The band gap in SrMg₃SiN₄ amounts to approximately 3.9 eV.

MgGeO₃'s band gap is 5.68 eV.